Band gap
- Li3GaP2: 2.18 eV
- AgAl0.2Ga0.8O2: 2.31 eV
- GaAs0.2Sb0.8: 0.68 eV
- Sr2GaSbO6: 3.83 eV
- GaP: 2.26 eV
- LiGaTe2: 2.31 eV
- Zn0.51Mn0.49Ga2Se4: 2.38 eV
- FeGa2.634Al0.366: 0.4 eV
- GaTe0.6Se0.4: 1.78 eV
- Cu0.675Ga0.62Ge0.365S2: 2.24 eV